Values from experiment

formula & method & ordered moment [μB] \\
\hline
TbCo4B (P6/mmm, for Tb) & experiment & 7.3 \\
KFeS2 (C2/c, powder, for Fe) & experiment & 2.43 \\
FePd3 (Pm-3m, powder, for Pd, 300 K) & experiment & 0.51 \\
TbCrO4 (I41/a, powder, for Tb, 2 K) & experiment & 8.97 \\
Mn5Ge3 (P63/mcm, film, hexagonal D8_8, for Mn, 20 K) & experiment & 2.33 \\
KCeS2 (R-3m, powder, delafossite, rhombohedral, for Ce, 0.072 K) & experiment & 0.32 \\
TbTiGe (P4/nmm, give or take 0.6, at 2 K, by neutron diffraction, on a powder, for Tb) & experiment & 9 \\